Some typical values of the band gap are 2.6 eV for CsBa2SnS4Cl, 2.12 eV for CsZnHoTe3, 2.12 eV for CsZnLaTe3, 2.65 eV for CsPbBr1.2Cl1.8, 3.33 eV for CsBa2GeS4Cl, 2.16 eV for CsInTe2, 1.55 eV for Cs2FeAgCl6, 3.77 eV for Cs2SnCl4.25Br1.75, 2.52 eV for Cs3Bi1.6Sb0.4Br9 and 2.12 eV for CsZnGdTe3.